[experimental] LaHg2 (P6/mmm): unit cell = a = 4.958 Å, c = 3.64 Å, 25.83 Å³ per atom
[experimental] BaMgF4 (Cmc21, 250 K): unit cell = a = 4.127 Å, b = 14.514 Å, c = 5.82 Å, 14.53 Å³ per atom